| Compound | Energy gap (eV) |
|---|---|
| Al0.8Ga0.2Sb | 1.49 |
| potassium vanadium antimonide (KV3Sb5) | 0 |
| Bi1.5Sb0.5YO4Cl | 2.1 |
| yttrium platinum antimonide (YPtSb) | 0.16 |